For Cu2ZnGeS4 (orthorhombic), E_g = 2.1 eV.

BaCu3InS4 is characterized by a gap of 2.02 eV.

How wide is the gap in Mn2As4H32S16N8? It's approximately 2.31 eV.

The accepted value for the gap of Lu2SO2 is about 4.48 eV.

The gap is 3.29 eV in Na2Ga2GeS6, against 1.43 eV in Cu2GeS1.8Se1.2.